The band gap is 3.8 eV for Cu6Si6O24H12, 2.5 eV for FeCr2O4, 2.1 eV for UO2 and 3.2 eV for PrCrO3.